{"formula": "Pr(MnSi)2 (I4/mmm): Néel temperature (paramagnetic to antiferromagnetic order of the Mn sublattice on cooling) of the end member PrMn2Ge2, with all of the Si replaced by Ge (x = 1); up from 365 K in PrMn2Si2", "source": "measured", "value [K]": 415}